BaPS₃
Band gap: 4.3 eV

Ba₅(BO₃)₃F
Band gap: 5.3 eV